| formula | unit cell, experimental |
|---|---|
| BC12ClF10 (P21/c, 294 K) | 13.27 Å³ per atom |
| Zn4B6SeO12 (I-43m, 200 K) | a = 7.682 Å, 9.86 Å³ per atom |
| Ba2CaReO6 (I4/m, powder, 20 K) | a = 5.902 Å, c = 8.383 Å |
| SrDyCuSe3 (Pnma, powder) | a = 10.564 Å |
| In2Cu0.9AgTe4 (I-42d) | a = 6.291 Å, c = 12.504 Å |
| KAlO2 (Pbca) | a = 5.448 Å, b = 10.916 Å, c = 15.445 Å, 14.35 Å³ per atom |
| YCCl (C2/m) | a = 6.82 Å |
| Re2N2ClF9 (Pnma) | a = 14.4 Å, b = 8.48 Å, c = 7.76 Å, 16.92 Å³ per atom |
| SrAl2Se4 (Cccm) | c = 10.85 Å |
| NaLaCl4 (P63/m, powder, 300 K) | a = 7.567 Å, c = 4.346 Å |
| CaBe2P2O8 (P21/c) | 10.93 Å³ per atom |
| NdGa1.05Si0.95 (I41/amd, 120 K) | c = 14.29 Å |
| SrGeAu3 (P4/nmm, 173 K) | a = 6.264 Å, c = 5.508 Å, 21.61 Å³ per atom |
| C7H8CuN4S2 (P-1, 100 K) | 11.05 Å³ per atom |
| Ag0.855Sn0.145 (P63/mmc) | a = 2.953 Å, c = 4.791 Å |
| Cu0.95InMn0.05Te2 (I-42d, 295 K) | a = 6.213 Å, c = 12.476 Å |
| Sm2Zn6Ge3 (P-62m) | a = 7.612 Å, c = 4.052 Å, 18.48 Å³ per atom |
| C10H6F6N2O2 (P-1, 294 K) | a = 5.09 Å, b = 5.416 Å, c = 10.141 Å |
| Sr3CrN3 (P63/m) | a = 7.724 Å, c = 5.249 Å |
| UPt3 (P63/mmc) | a = 5.764 Å, c = 4.899 Å, 17.62 Å³ per atom |
| Na2UF6 (P3) | a = 6.112 Å, c = 7.24 Å, 13.01 Å³ per atom |
| Ca2SiO4 (P21/c) | 12.24 Å³ per atom |
| Ag3PbSb3S7 (Fm-3m, 298 K) | a = 5.708 Å |
| H5C6NO3 (P21/c, 90 K) | 9.50 Å³ per atom |